Band gap
- BaSrTa2(NO2)2: 1.95 eV
- BiTaO4: 2.7 eV